The energy gap is 1.3 eV in Bi2S3, against 1.26 eV in Cu2GeS1.2Se1.8.